La₃WO₆Cl₃ possesses an energy gap of around 3.84 eV. What is the energy gap of La₂Te₃? It is 1.4 eV. It takes about 3.7 eV to lift an electron across the energy gap of LiLaMgWO₆. Take the energy gap of La₂O₃ to be about 6.0 eV. La₇Ni₃ has no energy gap: it is a metal. La₂C₂I₂ is a metal ($E_g$ = 0 eV). CaLa₂S₄ is known to have an energy gap of 2.7 eV. La₂Co₂Se₂O₃'s energy gap is 1.4 eV. LaRh₃B is a metal, with no energy gap. La₇Pd₃ is a metal, with no energy gap.